Rb2SnBr5.5I0.5 has a 2.29 eV band gap.

CsMgI3 is a wide-gap material with a band gap of approximately 4.8 eV.

The band gap is 1.3 eV in I, against 0.1 eV in ZrI2.

Cs2SnI5.28Cl0.72 is a semiconductor with a band gap of 1.38 eV.

The valence and conduction bands of CuI are separated by around 3.0 eV.